Band gap
- BaHf0.365Zr0.635S3: 1.89 eV
- HfZn2: 0 eV
- hafnium triselenide (HfSe3): 1.02 eV
- hafnium disulfide (HfS2): 1.96 eV
- Hg3Te2UCl6: 2.6 eV
- Hg3Se2Cl2: 3.2 eV
- Hg3S2I2: 2.25 eV
- mercury selenogallate: 1.95 eV
- K2Hg3Sn2S8: 2.4 eV
- CaHg5: 0 eV